Table 9. Bandgap of some solids
Material	Eg (eV)
Ga0.2In1.8Se3	1.98
Li5GaSe4	3.2
Pr4Se3O4	1.87
Cs2Ga2Se5	2.08
AgInSnSe4	0.94
Ag2In2GeSe6	1.55
CsCdYSe3	2.54
CuGaS1.5Se0.5	2.29
PbTaSe2	0
Pb2GeSe4	1.42